It takes around 1.26 eV to lift an electron across the gap of La3LuSe6.

The gap of Pd4Se is 0 eV, as it is metallic.